BaPd(SeO3)2 and PbCO3 have band gaps of 2.15 and 4.4 eV, respectively. CdTiO3 has a 2.8 eV band gap. PbVO2(SeO3)F's band gap is 2.69 eV.